Bandgap
- LaSeF (P4/nmm): 2.2 eV
- SnZrSe3: 1.07 eV